Reported measurements

As measured, CuCoMnGa (F-43m, powder) is found to have a unit cell of a = 5.847 Å.
Y2Si2O7 (C2/m, powder) was studied experimentally, and its unit cell equals a = 6.875 Å, b = 8.97 Å, c = 4.721 Å.